Laboratory data

By experiment, one obtains for Pb (P63/mmc) a unit cell of a = 3.48 Å, c = 5.59 Å, 29.31 Å³ per atom.
Measurements on CeNbO4 (C2/c, 100 K) yield a unit cell of a = 7.261 Å, b = 11.403 Å, c = 5.162 Å.